Laboratory data

SnTe (Fm-3m, powder): Slope of the cubic lattice constant of Sn-deficient Sn(1-d)Te with the Te atomic fraction y = 1/(2-d), in a = 6.3278 A - 3.54(y - 0.5). Negative means that the lattice shrinks as Sn vacancies are added by measurement -> value -3.54 A per unit Te atomic fraction